## Pt (Fm-3m)
Experimental results
heat of fusion: 22 kJ/mol